Experimental results

Measurements on Hf5Ge3 (P63/mcm, polycrystal) yield a unit cell of c = 5.542 Å.
Measurements on ScPd (Pm-3m) yield a unit cell of a = 3.283 Å.
Measurements on Sr3GaAs3 (Pnma, 200 K) yield a unit cell of a = 12.757 Å.
Measurements on Re2C3I4O3 (C2/c) yield a unit cell of 25.49 Å³ per atom.
By experiment, one obtains for K0.9Na0.94Mg1.97Fe0.09Mn0.01Ti0.01Si3.98Al0.02O10F2 (C2/m) a unit cell of a = 5.269 Å, b = 9.092 Å.
By experiment, one obtains for ZnAl1.99Cr0.01O4 (Fd-3m, doped, normal spinel, 300 K) a unit cell of a = 8.094 Å.
By experiment, one obtains for LiNbO3 (R3c, 293 K) a unit cell of a = 5.151 Å, c = 13.869 Å, 10.62 Å³ per atom.
By experiment, one obtains for Fe5NiPt4 (P4/mmm) a unit cell of c = 3.69 Å.
By experiment, one obtains for PrMnO3 (Pnma, 295 K) a unit cell of b = 7.582 Å.
By experiment, one obtains for SnSe2 (P-3m1, powder) a unit cell of a = 3.808 Å, c = 6.129 Å.
Measurements on Ba2VO4 (P21/c, powder) yield a unit cell of a = 6.019 Å.
Measurements on UOs2Si2 (I4/mmm) yield a unit cell of a = 4.121 Å.
Measurements on Nb2As0.9S0.1C (P63/mmc, 293 K) yield a unit cell of a = 3.314 Å, c = 11.846 Å.
Measurements on PaO2 (Fm-3m) yield a unit cell of a = 5.518 Å, 14.00 Å³ per atom.
Measurements on EuRhIn (Pnma) yield a unit cell of a = 7.444 Å.
By experiment, one obtains for Sr2CdP2 (Cmc21, 200 K) a unit cell of a = 4.326 Å.
Measurements on NaCuUS3 (Cmcm) yield a unit cell of a = 3.924 Å, b = 12.793 Å, c = 10.268 Å.
Measurements on TmAl3 (Pm-3m) yield a unit cell of a = 4.194 Å.
Measurements on Cs2NaYF6 (Fm-3m, powder) yield a unit cell of a = 9.075 Å.
By experiment, one obtains for BaMgC2O6 (R32) a unit cell of a = 5.017 Å, c = 16.77 Å, 12.19 Å³ per atom.
By experiment, one obtains for HgC6O3N4H12Cl2 (P-1, 294 K) a unit cell of 10.76 Å³ per atom.
Measurements on MoAs2 (C2/m, monoclinic) yield a unit cell of a = 9.064 Å, c = 7.718 Å.
By experiment, one obtains for La2Mn3Cu9As7 (P-6, 173 K) a unit cell of a = 9.938 Å, c = 4.019 Å, 16.37 Å³ per atom.
Measurements on IrBr3 (C2/m) yield a unit cell of 25.96 Å³ per atom.